For Be5Ir, the band gap is zero. BeGeN2 is known to have a band gap of 4.9 eV. For BaO, E_g = 4.0 eV. BaMn2As2 possesses a band gap of about 0.86 eV. Ba is a metal, with no band gap. The band gap of Ba2SnS3F2 is 3.21 eV.